Energy gap
- Cu6GeWSe8: 1.59 eV
- Tl6SeI4: 1.86 eV
- Li0.2Na0.8AsSe2: 1.57 eV
- ZnSe: 2.7 eV
- CeSbSe2O: 0.6 eV
- Cu2BaSnSe2S2: 1.63 eV
- SeTh: 0 eV
- Pd17Se15: 0 eV
- CuSeTe: 0 eV
- Cs2SnAs2Se9: 1.45 eV